The band gap is 0.58 eV for Ag₃AuTe₂, 0.2 eV for Cd0.277Hg0.723Te, 0.2 eV for GeSbBiTe₄, 0.42 eV for TlFeTe₂, 1.36 eV for CsTe₂O₆ and 0 eV for BiPdTe.